Bandgap
- SiHO0.14: 2.47 eV
- PrAu₂Si₂: 0 eV
- Ca₅(PO₄)₂(SiO₄): 5.16 eV
- Tl₄SiS₄: 2.2 eV